The band gap is 3.7 eV for BaTeO3 (P21/m) and 4.9 eV for BaYSi4N7.